For chromium sulfide bromide (CrSBr), Eg = 1.5 eV. YCr6Ge6 is a metal, with no band gap. Terbium chromite (TbCrO3) is a wide-gap material whose band gap is around 3.27 eV. The conduction band of barium chromate (BaCrO4) lies 2.63 eV above its valence band. It takes around 3.21 eV to lift an electron across the band gap of lanthanum orthochromite. The accepted value for the band gap of ZnCr2Se4 is approximately 1.28 eV. Cr23C6 is a metal, with no band gap. Take the band gap of silver chromium diselenide to be about 0.5 eV. Another example is strontium chromate (SrCrO4), with a band gap of 2.44 eV. Chromium(III) oxychloride (CrOCl) has a band gap of about 2.8 eV.